In the laboratory, TlFeS2 (C2/m) shows a unit cell of 23.7 Å³ per atom.
In the laboratory, Rb7NbAs4 (Pmn21) shows a unit cell of a = 10.59 Å, b = 9.53 Å, c = 8.6 Å.
In the laboratory, ScCuO2 (R-3m) shows a unit cell of a = 3.22 Å, c = 17.09 Å, 12.8 Å³ per atom.
According to lab measurements, LiGaGe (P63mc) has a unit cell of a = 4.17 Å, c = 6.78 Å, 17.1 Å³ per atom.